What is the band gap of cadmium tin arsenide (CdSnAs2)? It is around 0.26 eV.

Zn0.1Cd0.9Te0.1S0.9 has a band gap of approximately 2.16 eV.

Cd5Te4Se is a semiconductor whose band gap is 1.43 eV.

Cd3In2Te6 (Eg = 1.16 eV) is a semiconductor.